Values from experiment

Experiment gives Ba0.75Sr0.25TiO3 (P4mm) a static permittivity of 1873.
Experiment gives Ba2YNbCe0.016O6.032 (Fm-3m) a static permittivity of 37.
Experiments find that Ba0.75Sr0.25TiO3 (P4mm) has a static permittivity of 1746.
Experiments find that Ca3TaGa3(SiO7)2 (P321, in the basal plane, 4.2 K) has a static permittivity of 19.7.
Experiments find that PbZr0.5Ti0.5O3 (P4mm, film, tetragonal perovskite, mainly c-axis oriented, slight rhombohedral content, along c, 300 K) has a static permittivity of 250.
Experiment gives SrNb2O6 (P21/c, polycrystal, 92% dense, 295 K) a static permittivity of 28.
Experiments find that CaW0.94Mo0.06O4 (I41/a) has a static permittivity of 10.22.
Experiment gives PbZrO3 (Pbam, polycrystal, 98% dense, 10 K) a static permittivity of 55.